Reported measurements

Researchers measured YNiSb (F-43m, 300 K) and found that its thermal conductivity is 2.3 W/(m K).
When Ca(MgBi)2 (P-3m1, polycrystal, subtracted, 295 K) is measured, the thermal conductivity is 2.91 W/(m K).
Researchers measured CuBiS2 (Pnma, 300 K) and found that its thermal conductivity is 0.5 W/(m K).
When Cu2ZnSnSe4 (I-4, at slightly above 300 K, on a pressed powder) is measured, the thermal conductivity is 3.75 W/(m K).
Researchers measured GdScO3 (Pnma, along a, 350 K) and found that its thermal conductivity is 2.5 W/(m K).
When InSb (F-43m, polycrystal, subtracted, 300 K) is measured, the thermal conductivity is 17.5 W/(m K).
Researchers measured TlAgTe (Pnma, 300 K) and found that its thermal conductivity is 0.44 W/(m K).
Researchers measured Ga2O3 (C2/m, along a, 295 K) and found that its thermal conductivity is 13 W/(m K).
Researchers measured GeSe (Pnma, polycrystal, 94% dense, 300 K) and found that its thermal conductivity is 1.57 W/(m K).
When In0.90Ga0.10N (P63mc, film, 756 nm, 295 K) is measured, the thermal conductivity is 8.5 W/(m K).
When TlBr (Pm-3m, 300 K) is measured, the thermal conductivity is 0.58 W/(m K).
Researchers measured Ga2O3 (Fd-3m, film, 404 nm, (100) face, 293 K) and found that its thermal conductivity is 3.5 W/(m K).
When Fe1.92Mg0.08SiO4 (Pnma, 295 K) is measured, the thermal conductivity is 3.16 W/(m K).
When VO2 (P21/c, polycrystal, 99% dense, 295 K) is measured, the thermal conductivity is 3.5 W/(m K).
Researchers measured As (Cmce, nanostructure, 124 nm, along c, 350 K) and found that its thermal conductivity is 3 W/(m K).
Researchers measured GeBi2Te4 (R-3m, subtracted, 295 K) and found that its thermal conductivity is 0.45 W/(m K).